Task: give the experimental result for V2Zn3O8 (Cmce, powder, UV-vis absorption edge with integrating sphere).
Answer: band gap 2.96 eV

Task: give the experimental result for Sn0.95Ti0.05O2 (P42/mnm, film, UV-visible transmittance).
Answer: band gap 3.73 eV

Task: give the experimental result for LaS0.254Se0.746F (P4/nmm, diffuse reflectance).
Answer: band gap 2.28 eV

Task: give the experimental result for GaPO4 (P3121, nanostructure, 1.1 nm, low-loss EELS onset).
Answer: band gap 6.9 eV